Values from experiment

| composition | unit cell, measured |
|---|---|
| TlErSe2 (R-3m, powder) | a = 4.11 Å |
| ZrHg3(SeBr3)2 (P21/c) | a = 7.02 Å, c = 13.51 Å |
| SrTl2 (P63/mmc) | a = 5.07 Å, c = 8.22 Å, 30.5 Å³ per atom |
| OsP2 (Pnnm, 120 K) | a = 5.08 Å, b = 5.87 Å, c = 2.9 Å |